Gd₂CuO₄ is a semiconductor whose band gap is about 1.41 eV.

For RbBe₂BO₃F₂, the band gap is around 8.18 eV.